Table 5. Band gap of some solids
Material	$E_g$ (eV)
Eu(CdSb)₂	0.52
RbEuAsS₃	2.0
KEuPSe₄	1.88
EuRu₄Sb₁₂	0